Cuprous iodide (CuI) is a semiconductor. Its forbidden gap is around 3.0 eV.

UAuCu4 is a metallic conductor, and has no forbidden gap.

Eg(KZrCuSe3) = 0.9 eV.

It takes approximately 2.1 eV to lift an electron across the forbidden gap of copper tungsten sulfide.